UGa2 is a metallic conductor, and has no band gap. U3F12(H2O) exhibits a band gap of about 3.8 eV. What is the band gap of uranium arsenide (UAs)? It has none, as it is a metal. For UCoGe, the band gap is zero. FeGa5U has a band gap of 0 eV. It is a metal. Elemental uranium is a metal (E_g = 0 eV). UPtGa5 is metallic, so its band gap is 0 eV. The band gap of uranium dibismuthide is 0 eV, as it is metallic. What is the band gap of uranium diboride? It has none, as it is a metal. For URu4B4, the band gap is zero.